C16H18Cl2N2OZn (P-1, 293 K) by measurement -> unit cell 11.18 Å³ per atom
PrPt2 (Fd-3m) by measurement -> unit cell a = 7.709 Å, 19.09 Å³ per atom
Ti4Co2O (Fd-3m, powder, 295 K) by measurement -> unit cell a = 11.303 Å
LaCuO3 (P4/mmm) by measurement -> unit cell a = 3.819 Å, c = 3.973 Å, 11.59 Å³ per atom
SmSi2Ni2 (I4/mmm) by measurement -> unit cell a = 3.997 Å, c = 9.577 Å, 15.30 Å³ per atom
C51H33Cl3O4S4 (P1, 150 K) by measurement -> unit cell a = 8.976 Å, b = 9.301 Å, c = 13.594 Å
AlB2 (P6/mmm, film, 1 layer, 30 K) by measurement -> unit cell a = 2.98 Å
VBe12 (I4/mmm, powder, 301 K) by measurement -> unit cell c = 4.23 Å
FeCN2 (P63/mmc, 293 K) by measurement -> unit cell a = 3.269 Å, c = 9.401 Å, 10.87 Å³ per atom
YVO4 (I41/amd, zircon, 293 K) by measurement -> unit cell a = 7.118 Å, c = 6.289 Å
Ca0.8435Mn0.02Gd0.091Mo0.8635W0.1365O4 (I41/a, tetragonal scheelite) by measurement -> unit cell c = 11.419 Å
Mg2Pt (I4/mcm) by measurement -> unit cell a = 6.334 Å, c = 5.621 Å
MgAlPO5 (P21/c) by measurement -> unit cell a = 7.111 Å, b = 10.362 Å, c = 5.455 Å
K2Fe2H8C4Cl2O13 (Fdd2, 100 K) by measurement -> unit cell a = 15.181 Å, b = 23.807 Å, c = 8.64 Å, 12.59 Å³ per atom
Ba3Sc2Cu2Se2O5 (I4/mmm, powder) by measurement -> unit cell a = 4.182 Å
MgB1.96C0.04 (P6/mmm) by measurement -> unit cell a = 3.078 Å, c = 3.522 Å